Table 5. Band gap of some solids
Material	E_g (eV)
MgSiN₂	5.6
CsMgI₃	4.8
MgYb₂S₄	2.5
MgSe	4.05
LaMg₃	0
Ba₂Mg(BO₂)₆	6.97
MgB₂	0
MgTe	3.5
K2Mg0.5Zn2.5Se4	3.06
Li0.02Mg0.99Zr0.99N2	2.0